Table 6. Band gap of some solids
Material	E_g (eV)
KSnAsS5	2.11
krypton (Kr)	11.61